formula, source, cohesive energy [eV per atom]
"AlAs (F-43m, with the zero-point energy taken out)", experimental, 3.82